With a band gap of around 2.92 eV, Ce3I(SiS4)2 is a semiconductor.

CeMg2Cu9 is a metal, with no band gap.